Reported measurements

Researchers measured Co3SnC12BrO12 (P63) and found that its unit cell is a = 10.2 Å, c = 11.81 Å, 18.3 Å³ per atom.
Researchers measured Ti0.757Mo0.131Zr0.048Ta0.052Si0.011 (Im-3m, beta (bcc solid solution), 300 K) and found that its unit cell is a = 3.28 Å.
Researchers measured TbAgSb2 (P4/nmm, polycrystal) and found that its unit cell is a = 4.28 Å, c = 10.47 Å.
Researchers measured NaMoP2O7 (P21/c) and found that its unit cell is 12.4 Å³ per atom.
When NaMgF3 (Pnma, 300 K) is measured, the unit cell is a = 5.49 Å, b = 7.67 Å, c = 5.36 Å, 11.3 Å³ per atom.
When Ba3Ta2Zn0.25Cd0.75O9 (P-3m1) is measured, the unit cell is a = 5.87 Å, c = 7.2 Å.
When SnNb2O6 (C2/c, film, 20 nm) is measured, the unit cell is b = 4.9 Å, c = 5.6 Å.
Researchers measured SmFe10.5Mo1.5 (I4/mmm) and found that its unit cell is a = 8.56 Å, c = 4.78 Å.
When HgN3 (P21/c) is measured, the unit cell is b = 12.59 Å.
Researchers measured BaSm2CuO5 (Pnma) and found that its unit cell is a = 12.41 Å, b = 5.74 Å, c = 7.28 Å, 14.4 Å³ per atom.
When ZrTe (P63/mmc) is measured, the unit cell is a = 3.95 Å, c = 6.65 Å, 22.5 Å³ per atom.
Researchers measured NdNi2P2 (I4/mmm) and found that its unit cell is a = 3.94 Å, c = 9.46 Å.